La₃Ni₄P₄O₂ is a metal, with no band gap.

CeV₂BiO₈ is known to have a band gap of around 1.69 eV.